Another example is Sr2Ti0.6Mn0.4O4, with a band gap of about 1.8 eV. What is the band gap of Sr₂CaMoO₆? It is 2.7 eV. Eg(Cu₂SrSiS₄) = 3.04 eV. Sr₃GeOS₄ is a wide-gap material with a band gap of 4.1 eV. For SrScCuS₃, Eg = 2.24 eV. Sr₂MnGe₂OS₆ has a 3.2 eV band gap. SrGeOSe₂ has a 3.16 eV band gap. SrLa₂Ti₃O₁₀ exhibits a band gap of 3.14 eV. How wide is the band gap in SrP₂? It's 1.3 eV. The conduction band of SrZn₂P₂ lies 1.7 eV above its valence band.